Cs2PbI2Cl2
Band gap: 3.04 eV

CsCu5Se3
Band gap: 1.4 eV